Take the gap of IrP2 to be approximately 1.1 eV. The gap of ZnIn2S4 (hexagonal) is approximately 2.29 eV. What is the gap of Ga0.6In0.4Sb? It is 0.4 eV. The gap of CuIn5Se8 is 1.32 eV. YInO3 is a wide-gap material whose gap is about 3.8 eV. InAs0.81P0.19 is a semiconductor with a gap of 0.56 eV. Eg(Ga0.51In0.49P) = 1.9 eV. Cs2InAgBr6 possesses a gap of 2.36 eV. With a gap of 3.44 eV, InPS4 is a wide-gap material. In4Te3 possesses a gap of around 0.48 eV.